Fe2SiS4 is a semiconductor with a band gap of approximately 1.54 eV.

$E_g$(Ce4Si3S12) = 2.38 eV.

CdTm2S4 is known to have a band gap of about 2.4 eV.

It takes approximately 1.5 eV to lift an electron across the band gap of NaHfCuS3.